Values from experiment

## C (P63/mmc, monolayer, graphene monolayer): 2D band higher-frequency component, initial shift rate per % uniaxial tensile strain (below about 0.2%)
Lab-measured results
value: -44.7 cm-1/%